Lu3NbO7
Energy gap: 3.8 eV

niobium trialuminide (Al3Nb)
Energy gap: 0 eV

holmium niobate
Energy gap: 4.93 eV

NbReSi
Energy gap: 0 eV

potassium calcium niobate
Energy gap: 3.5 eV

Sr2CrNbO6
Energy gap: 2.36 eV